The forbidden gap of Ca2Al3Si4 is 0 eV, as it is metallic.

The accepted value for the forbidden gap of Li3AlP2 is 2.75 eV.

Another example is Si4Al2O2N6, with a forbidden gap of approximately 6.2 eV.

Au5Al2 has a forbidden gap of 0 eV. It is a metal.

The forbidden gap of Al6Re is 0 eV, as it is metallic.

Aluminum fluoride has a 11.0 eV forbidden gap.